Laboratory data

formula, source, unit cell
"Mn3CuN (Pm-3m, 295 K)", measured, a = 3.906 Å
"C3H4O2N10 (C2/c, 150 K)", measured, 10.45 Å³ per atom
PbGa2S4 (Fddd), measured, "a = 20.706 Å, b = 20.38 Å, c = 12.156 Å"
CuGaGeS4 (I-42d), measured, "a = 5.302 Å, c = 10.212 Å"
"C10H4Cl5NO2S (P-1, 293.5 K)", measured, "a = 6.65 Å, b = 10.787 Å, c = 10.857 Å"
Sc7BCl12 (R-3), measured, "a = 13.014 Å, c = 8.899 Å, 21.75 Å³ per atom"
Na2MnCl4 (Pbam), measured, "a = 6.93 Å, b = 11.86 Å, c = 3.86 Å, 22.66 Å³ per atom"
Cr3B4 (Immm), measured, "a = 2.952 Å, b = 2.986 Å, c = 13.02 Å, 8.20 Å³ per atom"